LiMgVO4 possesses a band gap of 3.43 eV. E_g(Li2CdSnSe4) = 2.2 eV. Consider Li2Nd2Ti3O10, which has a band gap of approximately 3.65 eV. Li2SnS3 is characterized by a band gap of approximately 2.38 eV. How wide is the band gap in Li6PS5I? It's 3.91 eV. The accepted value for the band gap of Li0.016Ni0.984O is 3.85 eV. It takes approximately 3.4 eV to lift an electron across the band gap of Li0.6Ag0.4GaS2. How wide is the band gap in Li5AlSe4? It's 3.65 eV. The band gap of LiMn2O4 is 1.2 eV. Consider LiSi2N3, which has a band gap of 6.4 eV.